ScNb(PbO3)2 has a 3.2 eV band gap. NdZnAsO is known to have a band gap of 1.9 eV. As2O3 is a wide-gap material. Its band gap is 4.0 eV. The conduction band of V2Zn3O8 lies 2.96 eV above its valence band.